With an energy gap of approximately 3.35 eV, CoCl2 is a wide-gap material. For CsHgNCl2O3, $E_g$ = 3.1 eV. Gd2Cl3 has an energy gap of 0.85 eV. CsSnBrCl2 is known to have an energy gap of about 2.42 eV. VOCl has an energy gap of about 2.0 eV. Cs3Sb1.7Bi0.3Cl9 has a wider energy gap (2.85 eV) than BiTeCl (0.7 eV). $E_g$(Ag6PS5Cl) = 2.01 eV. Consider Cs3Sb0.96Bi1.04Cl9, which has an energy gap of 2.83 eV. The conduction band of Bi2ClIO2 lies 1.86 eV above its valence band.